KSmGeSe₄ possesses a band gap of 2.2 eV.

CsCu₅Se₃ and Zn0.11Cd0.89Se have band gaps of 1.4 and 1.82 eV, respectively.

RbSc(SeO₃)₂'s band gap is approximately 4.9 eV.

Lead(II) selenate (PbSeO₄) possesses a band gap of 4.3 eV.

Ytterbium(II) selenide (YbSe) has a band gap of 1.35 eV.